Experimental results

LiH2N (I-4, powder) | lab-measured | formation enthalpy -186 kJ/mol